Table 5. Bandgap of some solids
Material	E_g (eV)
BaRh2	0
CeRhAl4Si2	0
LuRh4B4	0
Rh2Y3	0
RhTh	0
RuW	0
RuAs2	0.8
Mo0.5Ru0.5	0
RuSe2	0.9
LuRu2	0